Table 7. Forbidden gap of some solids
Material	$E_g$ (eV)
Cu1.93Zn0.98Si1.03Se4	2.22
Ca2Al3Si4	0
CeNiSi2	0
SiHO0.14	2.47
SiO2	9.0
CdSiAs2	1.55
KCeSiS4	2.68
Cr3Si	0
Ce3Br(SiS4)2	2.82
Pr5Si3	0